Another example is Tl3NbS4, with a band gap of 2.58 eV.

The band gap of TlFeSe2 is 0.68 eV.

The accepted value for the band gap of Tl6SI4 is approximately 2.04 eV.

La3Tl has no band gap: it is a metal.

Zr3Tl is a metal, with no band gap.

TlS2 (Eg = 1.4 eV) is a semiconductor.

The band gap in CdTl2SnSe4 amounts to around 1.39 eV.

TlCl's band gap is 3.2 eV.

TlSbP2Se6 is a semiconductor with a band gap of around 1.68 eV.

For TlGaSnSe4, the band gap is around 1.95 eV.